It takes 1.29 eV to lift an electron across the forbidden gap of Cs2SnI5.28Br0.72.

With a forbidden gap of 2.17 eV, CsGaSe3 is a semiconductor.

Cesium hexaiodoplatinate (Cs2PtI6) has a 1.3 eV forbidden gap.

For cesium chloroplatinate, E_g = 2.16 eV.